Measured properties

Task: give the experimental result for Cd (P63/mmc, powder).
Answer: bulk modulus 42 GPa

Task: give the experimental result for YBO3 (C2/c, powder, monoclinic pseudo-vaterite).
Answer: bulk modulus 164 GPa

Task: give the experimental result for W (Im-3m, 298 K).
Answer: bulk modulus 310.6 GPa

Q: What bulk modulus has been measured for LaAg (Pm-3m, 270 K)?
A: 48.9 GPa.

Task: give the experimental result for Re (P63/mmc, hcp).
Answer: bulk modulus 372 GPa

Q: What bulk modulus has been measured for La2Sn2O7 (Fd-3m, polycrystal)?
A: 190 GPa.

Q: What bulk modulus has been measured for ScF3 (Pm-3m, powder)?
A: 60 GPa.

Task: give the experimental result for Cs3Sb2Br9 (P-3m1, powder, trigonal layered halide perovskite).
Answer: bulk modulus 13.1 GPa

Task: give the experimental result for CdTe (F-43m, powder, zincblende).
Answer: bulk modulus 42 GPa

Task: give the experimental result for GeO2 (P42/mnm).
Answer: bulk modulus 259 GPa

Task: give the experimental result for La2(WO4)3 (C2/c, powder).
Answer: bulk modulus 63.4 GPa

Q: What bulk modulus has been measured for CaCuO2 (P4/mmm)?
A: 96 GPa.